La4FeSb2S10 possesses a band gap of 1.0 eV.

How wide is the band gap in Ca6Sb0.94Bi1.06N2? It's 1.1 eV.

TmNiSb's band gap is 0.26 eV.

Consider calcium pyroantimonate, which has a band gap of about 4.02 eV.

The valence and conduction bands of InSbMoO6 are separated by 2.9 eV.

For OsSbS, $E_g$ = 1.2 eV.

Ga0.75In0.25Sb has a 0.5 eV band gap.

Take the band gap of KHgSb to be approximately 0.2 eV.

It takes 1.06 eV to lift an electron across the band gap of CuSbPbS1.5Se1.5.

Pb9Sb22S42 has a band gap of around 1.48 eV.